Sr2F2Bi0.667S2 has a band gap of around 1.85 eV. RbF is known to have a band gap of 10.3 eV. GaF3 (Eg = 9.8 eV) is an insulator. Another example is LaFS0.25Se0.75, with a band gap of 2.28 eV. The conduction band of CF0.5 lies around 2.2 eV above its valence band. BaTeH2(OF2)2 is known to have a band gap of about 5.9 eV. MgF2 (Eg = 12.2 eV) is an insulator. The accepted value for the band gap of K2SiF6 is about 9.6 eV. For Sr2TiO3F2, the band gap is about 3.36 eV. The conduction band of AgF lies around 2.8 eV above its valence band.